The conduction band of BaMnSnS₄ lies approximately 1.9 eV above its valence band. For LiLaSiS₄, the bandgap is approximately 3.71 eV. Going from BaHf0.45Zr0.55S3 to Cs₂TiAg₂S₄, the bandgap rises from 1.88 eV to 2.44 eV. Lithium thiogallate (E_g = 4.15 eV) is a wide-gap material. For CuBS₂, the bandgap is 3.61 eV.